Experimental results

composition & method & elastic constant C12 [GPa] \\
\hline
BeO (P63mc, 300 K) & experiment & 126.5 \\
C (Fd-3m, doped, diamond) & experiment & 125 \\
Ca3TaGa1.5Al1.5Si2O14 (P321, 296 K) & experiment & 74 \\
KLiSO4 (P63, at room temperature, by ultrasonic measurement, on a single crystal) & experiment & 28.7 \\
HgCl (I4/mmm) & experiment & 17.2 \\
LiNbO3 (R3c, 296 K) & experiment & 54.89 \\
Co (Fm-3m, 298 K) & experiment & 160 \\
MgCO3 (R-3c) & experiment & 75.6 \\
ZnCu (Pm-3m, 0 K) & experiment & 109.6 \\
MoNbV (Im-3m) & experiment & 162.2 \\
Fe2CoO4 (Fd-3m) & experiment & 150 \\
NaBrO3 (P213, 77 K) & experiment & 19.8 \\
Al2Si(O2F)2 (Pnma) & experiment & 80.3 \\
Fe0.943O (Fm-3m) & experiment & 121 \\
AgAu3 (Fm-3m) & experiment & 132.5 \\
Ru (P63/mmc) & experiment & 188 \\